What is the band gap of iron arsenide (FeAs)? It has none, as it is a metal.

Iron monosilicide is a narrow-gap material with a band gap of around 0.06 eV.

The band gap in UFe₄P₁₂ amounts to approximately 0.05 eV.

Iron is a metal (E_g = 0 eV).